Experimental results

composition, source, unit cell
ReO3 (P6322), experimental, "a = 4.85 Å, c = 4.48 Å"
BiAu2 (Fd-3m), experimental, a = 7.96 Å
"PrTiGe (P4/nmm, powder)", experimental, "a = 4.14 Å, c = 7.91 Å"
"Y2VMoO7 (Fd-3m, polycrystal)", experimental, a = 10.16 Å